Reported measurements

By experiment, one obtains for CeCoPO (P4/nmm, powder) a unit cell of a = 3.921 Å, c = 8.219 Å.

Measurements on ZrTe (P-6m2) yield a unit cell of a = 3.763 Å, c = 3.862 Å, 23.68 Å³ per atom.

By experiment, one obtains for Gd6FeBi2 (P-62m, 190 K) a unit cell of a = 8.349 Å, c = 4.234 Å, 28.40 Å³ per atom.

By experiment, one obtains for BPO4 (I-4, tetragonal, ordered low-cristobalite superstructure, 293 K) a unit cell of a = 4.34 Å, c = 6.65 Å.

By experiment, one obtains for Nb2SB (P63/mmc, powder, 293 K) a unit cell of a = 3.335 Å, c = 11.55 Å.

Measurements on Gd2GaB13H10C4O29 (C2/c, 293 K) yield a unit cell of 11.61 Å³ per atom.

By experiment, one obtains for Ba2LiOsO6 (Fm-3m, powder) a unit cell of a = 8.101 Å.

Measurements on Pd0.05Bi2Te3 (R-3m, doped, rhombohedral tetradymite, hexagonal setting, 300 K) yield a unit cell of a = 4.385 Å, c = 30.49 Å.

Measurements on Sc6FeTe2 (P-62m, polycrystal, 295 K) yield a unit cell of a = 7.683 Å.

By experiment, one obtains for EuCo0.2Ni1.8P2 (I4/mmm) a unit cell of a = 3.936 Å, c = 9.447 Å.

Measurements on Ho2Ni2Sn (P4/mbm) yield a unit cell of c = 3.667 Å.

By experiment, one obtains for SrAu2 (Imma) a unit cell of a = 4.7 Å, b = 7.489 Å, c = 8.234 Å, 24.15 Å³ per atom.